When Fe0.105Ni0.895 (Fm-3m) is measured, the elastic constant C12 is 143 GPa.
When Ca5P3O12F (P63/m) is measured, the elastic constant C12 is 50 GPa.
Researchers measured SiO2 (C2/c) and found that its elastic constant C12 is 82 GPa.
Researchers measured LiTaO3 (R3c, 296 K) and found that its elastic constant C12 is 47 GPa.
When SrF2 (Fm-3m, at room temperature, on a single crystal) is measured, the elastic constant C12 is 45 GPa.
When Kr (Fm-3m, 10 K) is measured, the elastic constant C12 is 2.8 GPa.
When Mo (Im-3m, 298 K) is measured, the elastic constant C12 is 162 GPa.
Researchers measured LiYF4 (I41/a) and found that its elastic constant C12 is 61 GPa.